Laboratory data

Task: give the experimental result for AlPO4 (Ccc2).
Answer: unit cell a = 13.794 Å, b = 23.9 Å, c = 8.417 Å, 19.27 Å³ per atom

Q: What unit cell has been measured for Mg3B2O6 (Pnnm)?
A: a = 4.497 Å, b = 5.398 Å, c = 8.416 Å, 9.29 Å³ per atom.

Q: What unit cell has been measured for CuCr1.2Sn0.8S4 (Fd-3m, 96.93% dense, 300 K)?
A: a = 10.133 Å.

Task: give the experimental result for RbBeH3 (P21/c).
Answer: unit cell 19.37 Å³ per atom

Q: What unit cell has been measured for C52H62Si2 (P-1, 123 K)?
A: a = 7.7 Å, b = 8.246 Å, c = 17.916 Å.

Task: give the experimental result for BaSm2CoO5 (Immm).
Answer: unit cell a = 3.788 Å

Q: What unit cell has been measured for PbBAsO5 (P3221)?
A: a = 7.113 Å, c = 6.942 Å.

Q: What unit cell has been measured for TbVO4 (Fddd, orthorhombic Jahn-Teller distorted zircon, 22 K)?
A: c = 6.315 Å.

Q: What unit cell has been measured for K4GeP4S12 (C2/c, 293 K)?
A: 25.91 Å³ per atom.

Q: What unit cell has been measured for RbO2 (I4/mmm, powder, 293 K)?
A: a = 4.215 Å, c = 7.004 Å.

Task: give the experimental result for HoNi2B2C (I4/mmm).
Answer: unit cell a = 3.527 Å, c = 10.56 Å

Q: What unit cell has been measured for La2Fe4Sb5 (I4/mmm, 298 K)?
A: a = 4.341 Å, c = 26.271 Å.